Laboratory data

- Ti2AlC (P63/mmc, polycrystal): longitudinal speed of sound (measured) 8.525 km/s
- Mg2.99Y0.01Sb1.5Bi0.5 (P-3m1, 96% dense): longitudinal speed of sound (measured) 3.732 km/s
- V3Si (Pm-3n, by ultrasound): longitudinal speed of sound (measured) 7.12 km/s
- CaZn2Sb2 (P-3m1, on a polycrystal): longitudinal speed of sound (measured) 3.9 km/s
- UN (Fm-3m, corrected to zero porosity, by ultrasonic pulse-echo, on a polycrystal): longitudinal speed of sound (measured) 4.8 km/s
- MgSiO3 (Pbca): longitudinal speed of sound (measured) 8.11 km/s
- Cu2CoSnSe4 (I-42m, ceramic, 97% dense, stannite, 300 K): longitudinal speed of sound (measured) 3.754 km/s
- Cu3SbSe4 (I-42m, polycrystal, 96.6% dense, 295 K): longitudinal speed of sound (measured) 3.976 km/s
- KBr (Fm-3m): longitudinal speed of sound (measured) 3.075 km/s
- Ti3AlCN (P63/mmc, 99% dense): longitudinal speed of sound (measured) 9.092 km/s
- Ce (Fm-3m): longitudinal speed of sound (measured) 2.33 km/s
- ZrCoSb (F-43m, give or take 0.39, at room temperature, by ultrasonic pulse-echo, on a polycrystal): longitudinal speed of sound (measured) 5.54 km/s
- CeO2 (Fm-3m, ceramic, cubic fluorite): longitudinal speed of sound (measured) 6.357 km/s
- Ge0.94Bi0.06Te (R3m, doped, rhombohedral, 300 K): longitudinal speed of sound (measured) 3.282 km/s
- Zn0.74Fe0.18Mg0.08Al1.99O4 (Fd-3m): longitudinal speed of sound (measured) 8.832 km/s
- Ge0.75Sn0.25Te (R3m): longitudinal speed of sound (measured) 3 km/s
- Sc2O3 (Ia-3, at room temperature, by ultrasonic pulse-echo, on a polycrystal): longitudinal speed of sound (measured) 8.8 km/s
- KCdSb (P4/nmm, ceramic, tetragonal, 300 K): longitudinal speed of sound (measured) 2.688 km/s
- NbN (P63/mmc, ceramic, hexagonal epsilon-NbN, 300 K): longitudinal speed of sound (measured) 8.77 km/s
- MgO (Fm-3m, 295 K): longitudinal speed of sound (measured) 9.65 km/s
- RbCl (Fm-3m, at 298 K): longitudinal speed of sound (measured) 3.08 km/s
- Pr (P63/mmc): longitudinal speed of sound (measured) 2.74 km/s
- Ti3SiC2 (P63/mmc, at room temperature, by resonant ultrasound spectroscopy, on a polycrystal): longitudinal speed of sound (measured) 9.19 km/s
- UN (Fm-3m, polycrystal): longitudinal speed of sound (measured) 4.802 km/s
- Fe3C (Pnma, polycrystal, 98% dense, 295 K): longitudinal speed of sound (measured) 5.87 km/s
- U3Si2 (P4/mbm, at 96% of the full density, at 300 K, by ultrasonic pulse-echo, on a polycrystal): longitudinal speed of sound (measured) 3.77 km/s
- Eu2ZnSb2 (P63/mmc, ceramic, 97% dense, hexagonal, Zn site half occupied): longitudinal speed of sound (measured) 3.19 km/s
- Fe3S (I-4, powder, tetragonal, magnetic, 300 K): longitudinal speed of sound (measured) 5.482 km/s
- LuNi0.94Co0.06Sb (F-43m, 295 K): longitudinal speed of sound (measured) 4.604 km/s
- MgAg0.97Sb (I-4c2, 98% dense): longitudinal speed of sound (measured) 3.556 km/s
- CuGaTe2 (I-42d, roughly, by ultrasonic pulses): longitudinal speed of sound (measured) 3.98 km/s
- UO2 (Fm-3m, polycrystal): longitudinal speed of sound (measured) 5.465 km/s